Table 1. Energy gap of some solids
Material	$E_g$ (eV)
AgSbO3 (ilmenite)	2.4
Y0.667Cu3Ti4O12	1.8
GeO2 (rutile)	4.68
DyMn2O5	1.78
Ca2Os2O7	0.24
BiB2O4F	4.43